Bi2FeCrO6 is a semiconductor with a band gap of around 1.5 eV.

The band gap of CrTa3S6 is 0 eV, as it is metallic.

Cr5Ru3 has no band gap: it is a metal.

CdCr2Se4 exhibits a band gap of about 1.3 eV.

Na2Cr3As3 has no band gap: it is a metal.

CuCr2S4 is a metal (Eg = 0 eV).

PdCrO2 is metallic, so its band gap is 0 eV.

The valence and conduction bands of Cr2Ge2Te6 are separated by 0.6 eV.

CrCl3 and NdCrO3 have band gaps of 3.0 and 3.1 eV, respectively.